| Compound | Eg (eV) |
|---|---|
| BeTe | 2.8 |
| BeSe | 4.2 |
| ThBe13 | 0 |
| Zn0.59Be0.41Se | 3.64 |